Band gap
- EuIr₂: 0 eV
- TiIrSb: 2.4 eV
- Nb0.6Ir0.4: 0 eV
- TaIrGe: 1.64 eV
- CuIr₂S₄: 0.15 eV
- BaIrO₃: 0.15 eV
- LaIrGe₃: 0 eV
- La₂CoIrO₆: 0.26 eV
- Ir₂Y: 0 eV
- ThIr: 0 eV